| Compound | $E_g$ (eV) |
|---|---|
| PbSeO₃ | 3.17 |
| NaMnPO₄ | 5.18 |
| BaSrInO₃F | 4.08 |
| BaZr0.92Fe0.08O3 | 3.2 |
| Sr₃Sc₂Cu₂S₂O₅ | 3.14 |
| NdZnAsO | 1.9 |